YRu2B2C
Band gap: 0 eV

Nb2GeC
Band gap: 0 eV

V6C5
Band gap: 0 eV

B4.3C
Band gap: 2.09 eV

Na2FeH4C5(N2O)3
Band gap: 2.45 eV

Ca5C60
Band gap: 0 eV